Experimental results

formula	value (lab-measured) [Ta fraction x in LaNb1-xTaxO4]
LaTaO4 (P21/c): Solubility limit of Nb on the Ta site of monoclinic LaTaO4, given as the lowest Ta fraction x at which LaNb1-xTaxO4 is still single-phase at room temperature (x = 0.8, so 20% of Ta replaced by Nb); with more Nb, for x from 0.8 down to 0.4, it separates into two phases	0.8